BaCu13 is a metal (E_g = 0 eV). Cu6Si6O24H12 is known to have a band gap of about 3.8 eV. The valence and conduction bands of CuInSe2 are separated by about 1.02 eV. For In2Cu0.9AgTe4, the band gap is 0.89 eV. BiCu is a metallic conductor, and has no band gap. The conduction band of CuH3C4IN lies around 2.28 eV above its valence band.